Reported measurements

compound, source, value [K]
"LaVO3 (Pnma, film, 4 nm): Temperature below which ultrathin epitaxial LaVO3 layers, as thin as about 4 nm and stacked in multilayer samples (so not bare-surfaced), undergo the structural transition associated with orbital ordering; approximate, inferred from the 700 cm-1 Raman mode", experimental, 130
"Nb3Rh (Pm-3n): Superconducting transition temperature with Co in place of 10% of the Rh, down from 2.64 K in pure Nb3Rh", experimental, 1.9
"Ca(FeAs)2 (I4/mmm): Antiferromagnetic (spin-density-wave) ordering temperature, on warming, of CaFe2-xNixAs2 with x = 0.008 (0.4% of Fe replaced by Ni); 172 K when undoped", experimental, 161
"NiWO4 (P2/c): Néel temperature of NiWO4, below which the Ni spins order as a collinear antiferromagnet with k = (1/2,0,0): ferromagnetic Ni sheets alternating in sign along a", experimental, 62
"MnCo2Ge (Fm-3m, polycrystal): Ferromagnetic Curie temperature with 25% of the Co replaced by Fe, Co1.5Fe0.5MnGe (down from 905 K without Fe)", experimental, 777
"CrB2 (P6/mmm): Antiferromagnetic Neel temperature of CrB2 grown from stoichiometric feed (nominal B/Cr = 2.00, start of ingot, residual resistivity ratio 11.4), a reference for crystals grown boron-poor or boron-rich; actual defect content not measured", experimental, 86.1
"MgCu2O3 (Pmmn): Antiferromagnetic ordering temperature of Mg(1-x)Li(x)Cu2O3 at x = 0.30, down from 94 K without Li; Li nominally replaces Mg, and site exchange puts some Li and Mg on Cu sites in the Cu2O3 planes", experimental, 7.5
"InNi3 (P63/mmc): Upper limit on any magnetic ordering temperature: Ni3In stays paramagnetic, with no sign of a transition to an ordered state on cooling to about 1 K and below (not an observed ordering temperature)", experimental, 1